Values from experiment

compound, source, value [pm^2/V^2]
"LiF (Fm-3m): Longitudinal electrostriction coefficient M11 of LiF at fixed voltage: half the derivative of the absolute low-frequency permittivity along a cube axis with respect to uniaxial stress along that same axis. Tension is positive, so the positive value means tension raises the permittivity along the stress", lab-measured, 5230